Band gap
- La3Sn5: 0 eV
- LaMgZn2: 0 eV
- lanthanum trihydride: 1.87 eV
- La5Rh4: 0 eV
- dilanthanum triselenide: 2.3 eV
- La4Ti3O12: 3.9 eV